Table 2. Band-gap energy of some solids
Material	E_g (eV)
Na8Sn2(Ge2S6)2	2.06
ZnSnP14	1.6
Cu2ZnSnSe4	1.0
ZrSnS3	1.16
Li2NiSn3S8	1.35
Pd2YSn	0
SnS1.62Se0.38	1.79
Tl2SnTe5	0.25
ZnSnAs2	0.7
SnS1.6Se0.4	1.9